Experimental results

- Bi2TeSe2 (R-3m, powder): lattice constant a (hexagonal axes) of the R-3m phase at a pressure of 0.4 GPa, the lowest measured: value (measured) 4.2026 A
- SrTiO3 (Pm-3m, powder, 300 K): Mn-O bond length around on-centre Mn4+ on the Ti site, with 3% of Ti replaced by Mn, at 300 K: value (measured) 1.914 A
- Na2S (Fm-3m, powder): Lattice constant a of the high-pressure anticotunnite phase of Na2S (Pnma, Z = 4), measured at 8.2 GPa and room temperature: value (measured) 6.707 A
- SiC (F-43m, 3-layer polytype, 295 K): Distance of near-substitutional Mn from the ideal Si site in as-implanted 3C-SiC (1e13 Mn per cm2), lower end of a rough, preliminary range of 0.05-0.20 A: value (measured) 0.05 A
- MgO (Fm-3m, powder): Nearest-neighbour Cu-O bond length in rock-salt MgO with 20% of the Mg replaced by Cu (±0.01 Å), shorter than the 2.11 Å cation-oxygen distance of the average lattice: value (measured) 2.05 A
- BaRuO3 (P63/mmc, 6-layer polytype, powder, 300 K): Mean Ru/Fe-O bond length in the face-sharing octahedra (4f site, 83% Ru and 17% Fe) of 6H BaRuO3 with 35% of the Ru replaced by Fe, at 300 K: value (measured) 2.025 A
- Ca3WO6 (P21/c, powder): Room-temperature lattice constant c in the non-standard P21/n cell (beta = 89.916 degrees) with one third of the Ca in Ca3WO6 replaced by Mg (ordered Ca2MgWO6): value (measured) 7.7224 A
- InP (F-43m): In-P nearest-neighbour bond length in In0.50Ga0.50P (50% of the In replaced by Ga), shortened from 2.531 A in pure InP: value (measured) 2.512 A
- La2NiO4 (Cmce, film, 12 nm, 300 K): Lattice constant along the long stacking axis, normal to the NiO2 planes, under nominal -1.9% compressive biaxial strain in those planes (on LaAlO3, pseudo-tetragonal a = 3.793 Å against the source's bulk 3.868 Å): value (measured) 12.78 A
- GaPO4 (P3121, powder): Lattice constant b of GaPO4 in the low-cristobalite C2221 form instead of the quartz-type P3121 form; the value for the C2221 phase itself, not a difference: value (measured) 6.9624 A
- Sn (Fd-3m, film, 295 K): Out-of-plane lattice constant of alpha-Sn under 0.14% compressive biaxial strain in the (001) plane (in-plane constant 6.480 A, coherent on InSb); it expands from the unstrained 6.489 A: value (measured) 6.499 A
- CdO (Fm-3m, powder, 295 K): Nearest-neighbour Cd-O distance in CdO with 70% of the Cd replaced by Ca, at room temperature (2.347 A in pure CdO): value (measured) 2.374 A
- MoP2 (Cmc21): Lattice constant c of MoP2 in the monoclinic C2/m structure (OsGe2-type, Z = 4, beta = 119.263 degrees) instead of the usual Cmc21; the value itself, not a difference: value (measured) 7.4724 A
- GeTe (R3m, powder, 295 K): In-plane lattice constant of the doubled hexagonal cell (twice the standard a) at room temperature with 30% of Ge replaced by Sn, up from 8.332 Å in undoped GeTe: value (measured) 8.52 A
- LaNbO4 (C2/c, powder, I2/c setting, 293 K): Lattice constant a in the body-centred I2/c setting (not the standard C2/c a) of LaNbO4 with 10% of Nb replaced by Sb, at 20 °C: value (measured) 5.5514 A
- BaMoO4 (I41/a, film): Out-of-plane lattice constant c of a (001) epitaxial BaMoO4 film on SrTiO3(001), lengthened from 12.8302 A in bulk powder (same study); the authors tentatively attribute this to in-plane stress. The lattice mismatch is compressive (negative biaxial strain), but the film's actual in-plane strain is not reported: value (measured) 12.921 A